RuS1.90 (E_g = 1.25 eV) is a semiconductor.

Mo3Ru has no band gap: it is a metal.